TaP
Bandgap: 0 eV

OsP2
Bandgap: 1.2 eV

KP15
Bandgap: 1.8 eV

GaPO4
Bandgap: 7.1 eV